Reported measurements

Experiment gives ReB2 (P63/mmc, hexagonal ReB2 type, 295 K) a Poisson's ratio of 0.21. Experiments find that TiAl3 (I4/mmm) has a Poisson's ratio of 0.16. Experiment gives TiC0.98 (Fm-3m, 300 K) a Poisson's ratio of 0.19. Experiments find that Ti3Nb2C3N2 (Fm-3m) has a Poisson's ratio of 0.2. Experiment gives FeSiO3 (Pbca, 295 K) a Poisson's ratio of 0.28. Experiment gives Dy (P63/mmc, polycrystal, 295 K) a Poisson's ratio of 0.25. Experiment gives NaI (Fm-3m, 298.15 K) a Poisson's ratio of 0.27. Experiments find that CdSe (P63mc, polycrystal, 295 K) has a Poisson's ratio of 0.38. Experiments find that ZrN0.91 (Fm-3m, 96.4% dense) has a Poisson's ratio of 0.26. Experiment gives TiC0.86N0.10 (Fm-3m, 290 K) a Poisson's ratio of 0.16. Experiment gives Pt (Fm-3m, 298 K) a Poisson's ratio of 0.39.